Band gap
- tungsten disulfide (WS2): 1.35 eV
- tungstia (WO3): 2.7 eV
- magnesium tungstate: 4.06 eV
- copper tungsten sulfide (Cu2WS4): 2.1 eV
- AgIn(WO4)2: 3.12 eV
- Zn3WN4: 4.0 eV
- barium calcium tungsten oxide: 3.6 eV
- Pb2WO5 (C2/m): 3.9 eV
- CsHf0.5W1.5O6: 3.5 eV
- As3W2: 0 eV